MgF2 (P42/mnm, 298 K) by measurement -> elastic constant C33 205.3 GPa
Mg (P63/mmc, at room temperature, on a single crystal) by measurement -> elastic constant C33 61.4 GPa
NaAlSi3O8 (P-1) by measurement -> elastic constant C33 180 GPa
N2 (P63/mmc, 47.5 K) by measurement -> elastic constant C33 2.488 GPa
SiO2 (P43212) by measurement -> elastic constant C33 42.4 GPa
Re (P63/mmc) by measurement -> elastic constant C33 683 GPa
Si3N4 (P63) by measurement -> elastic constant C33 574 GPa
SiO2 (P3221, 296 K) by measurement -> elastic constant C33 105.8 GPa
TeO2 (P43212, 303 K) by measurement -> elastic constant C33 106.6 GPa
Mg2SiO4 (Pnma) by measurement -> elastic constant C33 328.4 GPa
AlN (P63mc, film, wurtzite, 300 K) by measurement -> elastic constant C33 398.2 GPa
CdSe (P63mc) by measurement -> elastic constant C33 81.7 GPa